Measured properties

BaTiO3 (Amm2, powder): Temperature of the ferroelectric rhombohedral to ferroelectric orthorhombic (Amm2) transition with 30% of Ba replaced by Sr; lower than the -80 degC of undoped BaTiO3 in the same study by measurement -> value -105 degC
TiPd (Pmma): Austenite finish temperature (orthorhombic B19 to cubic B2, on heating) with 8 at.% Co in place of Pd (Ti50Pd42Co8), down from 587 degC in undoped TiPd by measurement -> value 398 degC
VO2 (P42/mnm, film): Rutile-to-monoclinic (metal-to-insulator) transition temperature on cooling of VO2 with 1 at% La replacing V (undoped film: 57.1 degC) by measurement -> value 52.4 degC
AgCl (Fm-3m): Approximate upper critical (demixing) temperature, the broad maximum of the miscibility gap in rock-salt (Ag,Na)Cl. Above it Na substitutes for Ag in any proportion; below it the solid solution separates into Ag-rich and Na-rich phases by measurement -> value 170 degC
Ni4Mo (I4/m): Order-disorder critical temperature (ordered D1a beta phase to disordered fcc alpha phase) of Cr-free Ni4Mo, the reference for a series of Cr additions; uncertainty 2 degC by measurement -> value 868 degC
WO3 (P21/c, powder): Approximate temperature at which WO3 changes on heating from tetragonal P4/ncc to tetragonal P4/nmm (structural transition, continuous or nearly so, apparently tricritical) by measurement -> value 900 degC
Hf (P63/mmc): Temperature at which the hcp-to-bcc transformation begins in Hf containing 5.7 at.% Zr (Zr lowers it; the same source gives 1750 degC for Zr-free Hf) by measurement -> value 1690 degC
LaNbO4 (C2/c, polycrystal, 96% dense): Temperature of the transition from monoclinic fergusonite to tetragonal scheelite in LaNbO4 with 20% of Nb replaced by As (undoped: 495 degC) by measurement -> value 156 degC